Experimental results

[measured] InI (Cmcm): elastic constant C22 = 20.4 GPa
[measured] KY(WO4)2 (C2/c): elastic constant C22 = 176.8 GPa
[measured] SiO2 (C2/c): elastic constant C22 = 230.4 GPa
[measured] Bi2Ga4O9 (Pbam, 295 K): elastic constant C22 = 161.9 GPa
[measured] TiSi2 (Fddd): elastic constant C22 = 317.5 GPa